Table 1. Band-gap energy of some solids
Material	E_g (eV)
(TaSe₄)₂I	0.26
Cu2.95SbSe4	0.29
CuIn₅Se₈	1.32
FeAsSe	0.6
CuInGeSe₄	1.26
Y4O4Se2.83	1.28